Experimental results

TbCoC2 (Amm2) was studied experimentally, and its unit cell equals a = 3.57 Å, b = 4.52 Å, c = 6.05 Å. As measured, AsS (P21/c, 293 K) is found to have a unit cell of 25.1 Å³ per atom. As measured, UMn4Al8 (I4/mmm) is found to have a unit cell of a = 8.83 Å, c = 5.06 Å, 15.2 Å³ per atom. Cs2Pd3S4 (Fmmm) was studied experimentally, and its unit cell equals c = 14.02 Å. As measured, Ag0.679Pd0.321 (Fm-3m) is found to have a unit cell of a = 4.03 Å. As measured, NiSi2P3 (Imm2) is found to have a unit cell of a = 3.5 Å, b = 11.07 Å, c = 5.31 Å. CdH8C2S2I2N4 (P21/c, 293 K) was studied experimentally, and its unit cell equals 15.9 Å³ per atom. As measured, KSnSb (P63mc, powder, 298 K) is found to have a unit cell of a = 4.35 Å, c = 13.14 Å. As measured, Ta2N3 (Pnma) is found to have a unit cell of a = 8.18 Å, b = 2.97 Å, c = 8.15 Å. C9H8Br2HgN2 (P-1, 100 K) was studied experimentally, and its unit cell equals 12.3 Å³ per atom. As measured, C5H6ON2S (P21/c, 10 K) is found to have a unit cell of 9.9 Å³ per atom. As measured, Nd0.6Gd0.4AlO3 (Pnma, 295 K) is found to have a unit cell of c = 5.3 Å. As measured, ZnH8C2O8 (P3221, 173 K) is found to have a unit cell of a = 7.42 Å, c = 12.11 Å, 10.1 Å³ per atom. As measured, C3H7O2N (P212121, 100 K) is found to have a unit cell of a = 5.79 Å, b = 5.96 Å, c = 12.28 Å, 8.1 Å³ per atom. Bi2S3 (Pnma) was studied experimentally, and its unit cell equals a = 11.32 Å, b = 3.97 Å, c = 11.18 Å, 25.1 Å³ per atom. As measured, KCd(NO2)3 (R3, powder) is found to have a unit cell of a = 7.59 Å. As measured, Co0.078Pt0.922 (Fm-3m) is found to have a unit cell of a = 3.9 Å. C15H15N3O2 (P-1, 120 K) was studied experimentally, and its unit cell equals 9.5 Å³ per atom. SrDy2Al2O7 (I4/mmm) was studied experimentally, and its unit cell equals a = 3.71 Å, c = 19.57 Å. As measured, C6INF4 (C2/c, 150 K) is found to have a unit cell of 15.1 Å³ per atom. As measured, Mg2NF (I41/amd) is found to have a unit cell of a = 4.19 Å, c = 10.04 Å, 11.0 Å³ per atom. SmRu2PC (Cmcm) was studied experimentally, and its unit cell equals b = 10.95 Å. SrZn2P2 (P-3m1, film) was studied experimentally, and its unit cell equals a = 4.12 Å, c = 7.15 Å. VB2 (P6/mmm) was studied experimentally, and its unit cell equals a = 3 Å, c = 3.06 Å, 7.9 Å³ per atom. As measured, Li (Im-3m, 293 K) is found to have a unit cell of a = 3.51 Å, 21.6 Å³ per atom. CaGa2Se4 (Fddd) was studied experimentally, and its unit cell equals a = 12.66 Å, b = 21 Å, c = 21.06 Å, 25.0 Å³ per atom. As measured, CeHg2 (P6/mmm) is found to have a unit cell of a = 4.94 Å, c = 3.54 Å, 25.0 Å³ per atom. As measured, RbCdC3S3N3 (P21/c) is found to have a unit cell of 21.7 Å³ per atom. As measured, KSn4P3O12 (R3c, 293 K) is found to have a unit cell of a = 9.73 Å, c = 24.48 Å, 16.7 Å³ per atom. MnSO3 (R-3) was studied experimentally, and its unit cell equals a = 12.9 Å, c = 8 Å, 12.8 Å³ per atom. As measured, NaReO4 (I41/a, powder, 295 K) is found to have a unit cell of a = 5.37 Å, c = 11.74 Å. C28H20N2O2S2 (P21/c, 123 K) was studied experimentally, and its unit cell equals b = 11.34 Å.